Bi2Mo0.94W0.06O6 exhibits a band gap of 2.56 eV.

Going from La2CrO6 to Gd2SiO5, the band gap rises from 2.39 eV to 5.95 eV.

Consider CsB3O5, which has a band gap of around 7.42 eV.

CsNdNb2O7 exhibits a band gap of around 3.64 eV.

With a band gap of 3.44 eV, Ca0.98Mg0.02TiO3 is a wide-gap material.

For LaFePO, the band gap is zero.

The conduction band of Sr2TaInO6 lies 3.84 eV above its valence band.

SrLa2Ti3O10 is characterized by a band gap of around 3.14 eV.

The accepted value for the band gap of BiPO4 (P21/c) is approximately 3.85 eV.